The bandgap of TaGe0.5Si1.5 is 0 eV, as it is metallic. $E_g$(CsGeI3) = 1.6 eV. $E_g$(Ge2SeS) = 1.28 eV. What is the bandgap of Hf5Ge3? It has none, as it is a metal. Take the bandgap of BaZnGeSe4 to be about 2.46 eV. Si0.046Ge0.945Sn0.009 is a semiconductor with a bandgap of 0.7 eV.